Ca₂GdSbO₆ is known to have a band gap of 4.7 eV. Going from KSbS₂ to Sr(SbO₃)₂, the band gap rises from 1.67 eV to 5.0 eV. PbSb is a metal (E_g = 0 eV). It takes 0.28 eV to lift an electron across the band gap of Mg3Sb1.5Bi0.5. For Sr₂GaSbO₆, E_g = 3.83 eV. It takes 3.27 eV to lift an electron across the band gap of Rb₇Sb₃Cl₁₆. Mg3Sb1.1Bi0.9 has a 0.24 eV band gap. FeNiSb₆ is a narrow-gap material with a band gap of 0.16 eV. Platinum diantimonide (PtSb₂) exhibits a band gap of approximately 0.1 eV.